Energy gap
- RbH₃(SeO₃)₂: 4.84 eV
- C₂₄H₆₆N₆O₃Bi₃I₁₇: 1.59 eV
- FeZnMo₃O₈: 1.2 eV
- potassium hexatitanate: 3.5 eV
- NH₄Be₂BO₃F₂: 8.12 eV
- ScV0.6P0.4O4: 3.2 eV